Laboratory data

According to lab measurements, CaMg(SiO3)2 (C2/c, relative to aqueous MgCl₂, by magic-angle-spinning NMR, on a powder, for Mg) has an NMR chemical shift of 8.4 ppm.